For Li₂SrSiS₄, the band gap is around 3.94 eV.

PbS0.5Se0.5 is known to have a band gap of 0.33 eV.